Some typical values of the band gap are 4.3 eV for Eu2O3, 2.11 eV for EuAgSeF, 1.7 eV for Eu3S4, 3.39 eV for Ga0.999Eu0.001N, 4.73 eV for EuNbO4, 1.65 eV for EuS, 2.0 eV for LiEuPSe4, 1.74 eV for Cu2EuGeSe4, 0 eV for EuPd2Sb2 and 9.8 eV for GaF3.